Bandgap
- CsYbZnS3: 2.61 eV
- BaZn(SeO3)2: 3.8 eV
- Li2ZnGeSe4: 2.5 eV
- ZnFe2O4: 1.9 eV
- MgZn: 0 eV
- ZnGa6Pb5S15: 2.32 eV